| Compound | Forbidden gap (eV) |
|---|---|
| Ag₂In₂GeSe₆ | 1.55 |
| Ag₃PS₄ | 2.43 |
| Ag₂BaSnS₄ | 1.88 |
| Cs₂AgBr₂I | 3.53 |